LaSi has no band gap: it is a metal.

It takes around 1.36 eV to lift an electron across the band gap of Cu2.07Zn1.06Ge0.86Si0.10Se4.

SrSi₆N₈ is characterized by a band gap of 3.6 eV.

The valence and conduction bands of Sr₃MgSi₂O₈ are separated by approximately 5.96 eV.

The conduction band of K₂EuSiSe₅ lies 2.0 eV above its valence band.

CdSiP₂ is a semiconductor with a band gap of around 2.2 eV.